The conduction band of TaIrSn lies 2.4 eV above its valence band.

What is the band gap of Cu1.95Zn1.1Sn0.96Se4? It is 1.01 eV.